The band gap is 2.8 eV for Ba3Sc1.5In0.5O5Cu2S2, 4.52 eV for Sc(IO3)3, 0 eV for ScMo6S8 and 2.1 eV for GdScS3.